For Ca2CdAs2, the gap is 1.0 eV.

For InAs0.4Sb0.6, the gap is around 0.1 eV.

ZnSiAs2 possesses a gap of approximately 1.7 eV.

What is the gap of V3As? It has none, as it is a metal.

For KHgAs, Eg = 0.14 eV.

Another example is CsBaAsS4, with a gap of approximately 2.91 eV.

CaNi2As2 is a metal, with no gap.

How wide is the gap in AsI3(S8)3? It's about 2.31 eV.

NaAsS2's gap is around 2.23 eV.

The valence and conduction bands of AlAs are separated by 2.16 eV.